Table 6. Band gap of some solids
Material	E_g (eV)
CsCuBr3	1.8
CuPb13Sb7S24	1.44